The conduction band of ZnYb2S4 lies 2.5 eV above its valence band. For Zn0.9Ge0.9Ga0.2N2, the bandgap is around 3.05 eV.